GaAs is characterized by a bandgap of around 1.42 eV. Hg3AsS4Cl (Eg = 2.41 eV) is a semiconductor. For AgCdAsS3, the bandgap is 2.2 eV. In0.7Ga0.3As has a 0.58 eV bandgap.